LiNb0.75Ta0.25O3
Band gap: 4.1 eV

Li2SrTa2O7
Band gap: 3.9 eV

Li0.5Ag0.5GaSe2
Band gap: 2.2 eV

Li0.031Ni0.969O
Band gap: 3.84 eV

Cu0.11Li0.89GaO2
Band gap: 3.0 eV

elemental lithium (Li)
Band gap: 0 eV

Li2ZnSiS4
Band gap: 3.9 eV

Li2GeTeO6
Band gap: 4.65 eV

Cs2LiVO4
Band gap: 3.7 eV

LiMgBi
Band gap: 0.4 eV